compound	value (measured) [% (vacancies per 100 atoms)]
NbCr2 (Fd-3m, polycrystal): Concentration of thermal vacancies retained in stoichiometric NbCr2 after a water quench from 1400 C (accuracy about 0.08%; whether they sit on Cr or Nb sites was not determined)	0.33